Band gap
- cobalt diphosphide (CoP₂): 0.34 eV
- CoGeTe: 0.6 eV
- CoIn₈Y₂: 0 eV
- tricobalt boride (Co₃B): 0 eV
- cobalt(III) oxide: 1.8 eV
- Ba₂CoO₂Ag₂Se₂: 1.49 eV